The conduction band of Li2CdGeSe4 lies 2.5 eV above its valence band. The band gap of RhSe3 (0.7 eV) is narrower than that of copper nickel tin selenide (Cu2NiSnSe4) (1.1 eV). Gallium monoselenide is a semiconductor whose band gap is 2.05 eV.